| Material | Band gap (eV) |
|---|---|
| KAgTeS₃ | 2.4 |
| potassium bromide (KBr) | 7.4 |
| KEuPSe₄ | 1.88 |
| potassium fluoride (KF) | 10.8 |